composition & method & value [P fraction x on the N site] \\
\hline
GaN (P63mc, film): Miscibility limit of P in GaN1-xPx layers grown by gas-source MBE: GaP-rich clusters separate out beyond this average P fraction x. A growth limit, not an equilibrium solubility & experiment & 0.015 \\